Ca5Bi2(NH)2 is a semiconductor. Its band gap is about 0.94 eV. (NH4)2PtI6's band gap is 1.36 eV. Take the band gap of Sr3BiN to be 0.89 eV. Vanadium(III) nitride has no band gap: it is a metal.